| Crystal | Bandgap (eV) |
|---|---|
| NaHfCuS3 | 1.5 |
| HgTlS2 | 1.28 |
| Sb2Se3 | 1.2 |
| CeSb2 | 0 |
| InSb | 0.17 |
| Ag3SbS3 | 1.8 |
| Ge8Sb2Te11 | 0.58 |
| Sb2Os | 0.2 |
| Cu2Sb | 0 |
| SbI3(S8)3 | 2.52 |